It takes 5.0 eV to lift an electron across the bandgap of Mg2PN3.

How wide is the bandgap in YN? It's 1.5 eV.

For CaAlSiN3, the bandgap is 4.91 eV.

How wide is the bandgap in ZnGeN2? It's 3.3 eV.